What is the band gap of LaAgSb₂? It has none, as it is a metal. PtSb₂ is known to have a band gap of 0.1 eV. Nb₅Sb₄ has no band gap: it is a metal. Ca₂Sb₂O₇ has a band gap of around 4.02 eV. How wide is the band gap in Ga0.2In0.8Sb? It's around 0.23 eV. KSb's band gap is around 0.9 eV.